The band-gap energy is 2.45 eV for aluminum monophosphide, 0.23 eV for Cd3As1.32P0.68, 0.43 eV for thorium(IV) phosphide (Th3P4) and 0.37 eV for iron diphosphide (FeP2).